Experimental results

Task: give the experimental result for In3SbP2 (F-43m).
Answer: highest zone-centre phonon 295 cm⁻¹